Li0.5Zn0.5Ge1.5Ga0.5N3 is a wide-gap material whose gap is 3.27 eV.

Na2MnGe2Se6 is a semiconductor whose gap is 1.93 eV.

Y5Ge3 has no gap: it is a metal.

Cd12Ge17B8O58 is characterized by a gap of approximately 4.27 eV.

ZnGeN2's gap is 3.3 eV.

It takes 3.15 eV to lift an electron across the gap of Li2CdGeS4.